It takes 1.4 eV to lift an electron across the gap of CsSnI2Br.

CuSe3Br's gap is approximately 2.0 eV.

For bismuth(III) oxybromide (BiOBr), E_g = 2.75 eV.

Cs2InAgBr6 is a semiconductor. Its gap is 2.36 eV.

For CsSnBr2.01Cl0.99, E_g = 2.1 eV.

The gap of rubidium germanium bromide (RbGeBr3) is about 2.74 eV.